Laboratory data

- Al2Fe3Si3 (P-1, 293 K): unit cell (lab-measured) 12.54 Å³ per atom
- Ge3Os2 (P-4c2): unit cell (lab-measured) a = 5.713 Å, c = 9.205 Å, 15.02 Å³ per atom
- NaCaB5H16O17 (P-1): unit cell (lab-measured) 8.61 Å³ per atom
- Li2InIr (Fm-3m): unit cell (lab-measured) a = 6.481 Å, 17.01 Å³ per atom
- CoNiSn (P63/mmc): unit cell (lab-measured) c = 5.208 Å
- C8H10ClN3O2 (P-1, 100 K): unit cell (lab-measured) 9.83 Å³ per atom
- In3Co (P42/mnm): unit cell (lab-measured) a = 6.829 Å, c = 7.094 Å, 20.68 Å³ per atom
- Bi1.34Sb0.66Te3 (R-3m): unit cell (lab-measured) a = 4.334 Å
- BaIn2P2 (P21/m, 90 K): unit cell (lab-measured) 26.92 Å³ per atom
- C6BrF4 (P21/c, 100 K): unit cell (lab-measured) 14.15 Å³ per atom
- C10H9NO2 (P-1, 296 K): unit cell (lab-measured) 9.76 Å³ per atom
- Na3CuO3 (Cmce): unit cell (lab-measured) a = 10.948 Å, b = 12.036 Å, c = 16.381 Å, 12.85 Å³ per atom
- Cs2NaAl3F12 (R-3m): unit cell (lab-measured) a = 7.027 Å, c = 18.243 Å, 14.44 Å³ per atom
- Cu2ZnSn0.5Si0.5Se4 (I-42m): unit cell (lab-measured) a = 5.638 Å
- KNaSnF6 (Pna21): unit cell (lab-measured) a = 11.8 Å, b = 6 Å, c = 8.125 Å, 15.98 Å³ per atom
- CsAlH8N4 (P4/n): unit cell (lab-measured) a = 7.579 Å, c = 5.375 Å, 11.03 Å³ per atom